As measured, La3InO (Pm-3m, powder) is found to have a unit cell of a = 5.19 Å.